Cerium fluorosulfide (CeSF) is a semiconductor whose bandgap is approximately 2.08 eV.

The bandgap of LaFS0.11Se0.89 (2.23 eV) is narrower than that of manganese(II) fluoride (MnF₂) (9.0 eV).

Eg(cadmium difluoride) = 8.0 eV.